Reported measurements

As measured, EuCo2Si2 (I4/mmm, on a single crystal) is found to have a Sommerfeld coefficient of 9.6 mJ/(mol K²).
As measured, LaAl2 (Fd-3m, from the low-temperature heat capacity, on a polycrystal) is found to have a Sommerfeld coefficient of 11 mJ/(mol K²).
YbAs (Fm-3m, from the specific heat) was studied experimentally, and its Sommerfeld coefficient equals 270 mJ/(mol K²).
Ce2Rh3Si5 (Ibam, below about 12 K, from the heat capacity, on a polycrystal) was studied experimentally, and its Sommerfeld coefficient equals 47 mJ/(mol K²).
CsFe2As2 (I4/mmm, from 1.9 to 10 K, from the normal-state heat capacity, on a single crystal) was studied experimentally, and its Sommerfeld coefficient equals 184.01 mJ/(mol K²).
As measured, CeTiGe (P4/nmm, roughly, below 10 K, from the specific heat) is found to have a Sommerfeld coefficient of 300 mJ/(mol K²).
As measured, SrIrO3 (C2/c, roughly, from the heat capacity, on a polycrystal) is found to have a Sommerfeld coefficient of 7 mJ/(mol K²).
Be13Eu (Fm-3c, roughly, below about 13 K, from the heat capacity, on a single crystal) was studied experimentally, and its Sommerfeld coefficient equals 10.2 mJ/(mol K²).